Table 8. Band gap of some solids
Material	E_g (eV)
La3Pd4Si4	0
La2NiGe3	0